Some typical values of the bandgap are 2.0 eV for Rb4GeP4Se12, 4.42 eV for Rb2SnCl6, 0 eV for Rb and 1.0 eV for Rb3Sb.